LaPd2As2 is a metallic conductor, and has no band gap.

For LaIr2Si2, the band gap is zero.

La4Ge3S6O6 is a wide-gap material with a band gap of 3.67 eV.

LaRu4P12 has no band gap: it is a metal.